Bi2Te1.5S1.5 has a 0.2 eV gap.

GeTe (Eg = 0.7 eV) is a semiconductor.

Pr2TeO2 exhibits a gap of 2.6 eV.

USbTe is a metal (Eg = 0 eV).

Rb2TeBr6 is a semiconductor with a gap of 2.19 eV.

Co2Ge3Te3 is a semiconductor with a gap of 0.77 eV.